Experimental results

## La2S3 (Pnma)
Experimental results
unit cell: a = 7.66 Å, b = 4.22 Å, c = 15.95 Å, 25.78 Å³ per atom

## H4C3N4 (P21/c, 295 K)
Experimental results
unit cell: 9.98 Å³ per atom